Laboratory data

As measured, C (P63/mmc, monolayer, monolayer graphene) is found to have an in-plane stiffness of 309 N/m.